Reported measurements

By experiment, one obtains for Cu (Fm-3m, by positron annihilation) a vacancy formation energy of 1.26 eV.
By experiment, one obtains for Mo (Im-3m, by positron annihilation) a vacancy formation energy of 3 eV.